Li₂PbSiS₄ is characterized by a forbidden gap of approximately 2.51 eV.

Another example is LiCu₃TiTe₄, with a forbidden gap of 1.34 eV.

The forbidden gap in LiLu(MoO₄)₂ amounts to approximately 3.58 eV.

Li0.6Ag0.4GaS2 exhibits a forbidden gap of around 3.4 eV.